For PbFe₂Te₄, E_g = 0.55 eV.

FeGe is metallic, so its band gap is 0 eV.

CeFe₄P₁₂ (E_g = 0.13 eV) is a narrow-gap material.

What is the band gap of GeFe₂O₄? It is approximately 2.3 eV.

Y₃Fe₅O₁₂ has a wider band gap (2.8 eV) than NaSn0.5Fe0.5S2 (1.5 eV).